| composition | unit cell, measured |
|---|---|
| CaAlB3O7 (Cmme) | a = 7.97 Å, b = 11.722 Å, c = 4.374 Å, 8.51 Å³ per atom |
| La2Pd3Si5 (Ibam) | a = 10.006 Å, b = 11.91 Å, c = 6.015 Å |
| NdNi2B2C (I4/mmm, polycrystal, 295 K) | c = 10.081 Å |
| C3H7O2N (P212121, 295 K) | a = 5.784 Å, b = 6.043 Å, c = 12.337 Å, 8.29 Å³ per atom |
| CsSr2Nb3O10 (P4/mmm) | a = 3.908 Å, c = 15.414 Å, 14.71 Å³ per atom |
| Ba0.7Sr0.3MoO4 (I41/a) | c = 12.55 Å |
| Tm2Te4O11 (C2/c) | 14.14 Å³ per atom |
| RbCd(NO2)3 (R3, powder) | a = 7.62 Å |
| RbCd13 (Fm-3c) | a = 13.84 Å |
| CeNi5 (P6/mmm, powder) | a = 4.885 Å, c = 4.008 Å |
| Gd3RuO7 (Cmcm) | a = 10.643 Å, b = 7.345 Å, c = 7.38 Å, 13.11 Å³ per atom |
| H5C6NCl2O (Pnma, 173 K) | a = 8.744 Å, b = 6.358 Å, c = 13.594 Å, 12.60 Å³ per atom |